composition, source, linear thermal expansion coefficient [10⁻⁶/K]
"Cd (P63/mmc, powder, along c, 298 to 569 K)", measured, 43.4
"KZr2BiO6 (Pm-3m, 295 to 1273 K)", measured, 6.4
"Ti2AlN (P63/mmc, powder, in the basal plane, 298 to 1073 K)", measured, 10.6
"Ga (Cmce, polycrystal, 298 K)", measured, 18
"BaGa2GeS6 (R3, along c, 300 K)", measured, 6.93
"Pt0.899Ir0.101 (Fm-3m, 293.15 K)", measured, 8.69
"CaGeO3 (Pnma, polycrystal, 300 to 525 K)", measured, 10.3
"NaCl (Fm-3m, 295 K)", measured, 40.4